Laboratory data

TaNi2 (I4/mmm): Solid-solubility limit of Ti in TaNi2 at 927 °C: the highest Ti content, in percent of all atoms, that the TaNi2 phase dissolves at equilibrium | lab-measured | value 21.6 at.% Ti